Laboratory data

composition, source, value [Oe]
"AlFeCo2 (Fm-3m, film, 45 nm): Effective magnetization from ferromagnetic resonance (not a low-temperature saturation moment) of a 45 nm Co2FeAl film with 70% of the Fe replaced by Mn: 14273 Oe, lowered from 15300 Oe without Mn", experimental, 14273
"MnO2 (I4/m, nanostructure, (110) face): Coercive field at 5 K of the weak ferromagnetism, attributed to net surface spins on an antiferromagnetic core, in alpha-MnO2 nanowires 30 nm wide with (110) side faces. These are wires, not films; wires about 20 nm wide with (210) faces give only about 154 Oe", experimental, 3667